Reported measurements

ZrRe2 (P63/mmc, from the heat capacity, on a polycrystal) | measured | superconducting temperature 6.46 K
LaB2Ir3 (P6/mmm) | measured | superconducting temperature 1.65 K
BCMo2 (Cmcm, roughly, by magnetisation, on a polycrystal) | measured | superconducting temperature 7.2 K
NaBi (P4/mmm, by heat capacity, on a sample quenched from the melt and annealed) | measured | superconducting temperature 2.15 K